| composition | value [1], lab-measured |
|---|---|
| Re (P63/mmc): Mode Grüneisen parameter, -dln(frequency)/dln(volume), of the E2g Raman phonon of Re in the zero-pressure limit, under high pressure rather than uniaxial stress along c; positive means that the mode stiffens on compression | 1.76 |
| BaTiO3 (Amm2, 404 K): Low-frequency relative permittivity along [001] of the cubic Pm-3m phase right at the cubic-tetragonal transition (about 131 °C), where it peaks; the permittivity itself, not a change | 11400 |
| Li2O (Fm-3m, powder, 295 K): Pressure derivative of the bulk modulus, dB/dP at zero pressure, of antifluorite Li2O (positive means stiffening on compression), from a third-order Birch-Murnaghan fit, with B0 = 90 GPa, to room-temperature volumes measured from about 8 to 50 GPa | 3.51 |
| GeTe (R3m, film, 2.8 nm): Ratio of long to short Ge-Te bond lengths (Peierls distortion) in a (0001)-oriented film 2.8 nm thick, up from 1.11 in a 62 nm film | 1.19 |
| KF (Fm-3m): Lattice-relaxation energy of the optically excited F centre in KF (a neutral F vacancy holding one electron) as a fraction of its optical absorption energy, Huang-Rhys factor times phonon energy over absorption energy; positive means energy released on relaxing | 0.189 |
| BaCa(CO3)2 (P21/m, barytocalcite, monoclinic, 300 K): B0', third-order Birch-Murnaghan | 5 |
| Ru (P63/mmc, powder): Axial ratio c/a (the ratio itself, not a change) of hcp Ru with 6.74 at.% of the Ru replaced by Pd (by chemical analysis), Pd-saturated at 1000 °C and quenched | 1.5835 |
| Sn (I41/amd, 295 K): Electrical resistance of white tin at room temperature under a nominal pressure of 40,000 kg/cm2 (3.9 GPa on Bridgman's 1952 scale, which overstates high pressures), divided by its resistance at 1 atm; below 1 means that pressure lowers it | 0.724 |
| As (R-3m, powder): Relative volume V/V0 (compressed over ambient-pressure volume) of rhombohedral (A7) arsenic at 25 GPa, where it transforms to simple cubic | 0.772 |
| GaN (P63mc, film, in the basal plane, 4.2 K): Approximate g factor of the paramagnetic hole spin on the neutral Mg acceptor in GaN, magnetic field perpendicular to c, at 2-5e19 Mg per cm3 (free electron: 2.0023) | 2 |
| BaTiO3 (P4mm, 343 K): Peak relative permittivity, at the ferroelectric Curie point (343 K), of BaTiO3 ceramic with 20% of Ba replaced by Sr | 4483 |
| ZrSiO4 (I41/amd, 296 K): Pressure derivative of the isothermal bulk modulus, dK/dP at zero pressure, from a third-order Birch-Murnaghan fit to volumes up to 8.47 GPa at room temperature (positive: stiffens from K0 = 224.9 GPa; uncertainty 0.30) | 4.76 |
| Li2O2 (P63/mmc, powder, 295 K): Pressure derivative of the bulk modulus, dB/dP, of P63/mmc Li2O2, from a third-order Birch-Murnaghan fit up to 57 GPa at room temperature with B0 = 94.77 GPa (no pressure medium, so not strictly hydrostatic); positive means it stiffens under compression | 3.41 |
| Cd2Os2O7 (Fd-3m, pyrochlore, 4 K): B' from two-parameter Birch equation of state | 4.2 |
| FePt (P4/mmm, powder): Pressure derivative of the bulk modulus of L10 FePt, K' = dK/dP, from a third-order Birch-Murnaghan fit up to 72.8 GPa at room temperature (positive: stiffens under compression; K0 = 231 GPa) | 4.5 |
| Tb2Ti2O7 (Fd-3m, powder, cubic pyrochlore): B' below 9 GPa, third-order Birch-Murnaghan | 6.6 |